The valence and conduction bands of OsP₂ are separated by about 1.2 eV. AsP is a narrow-gap material with an energy gap of about 0.23 eV.